Laboratory data

- Pt0.949Ir0.051 (Fm-3m, load 9.81 N): Vickers hardness (measured) 0.794 GPa
- Tl8.8Pb0.4Gd0.8Te6 (I4/m, load 0.2 N): Vickers hardness (measured) 1.15 GPa
- NiAs2 (Pbca, load 0.98 N): Vickers hardness (measured) 7.06 GPa
- Cu3AsS4 (Pmn21, load 0.98 N): Vickers hardness (measured) 2.79 GPa
- CaMoO4 (I41/a, (100) face, load 0.245 N): Vickers hardness (measured) 4.02 GPa
- Np (Pnma, polycrystal, load 19.6 N, 298 K): Vickers hardness (measured) 3.39 GPa
- Ti2AlN (P63/mmc, polycrystal, 97% dense, load 10 N): Vickers hardness (measured) 4.4 GPa
- Sm2Sn2O7 (Fd-3m, polycrystal): Vickers hardness (measured) 12.1 GPa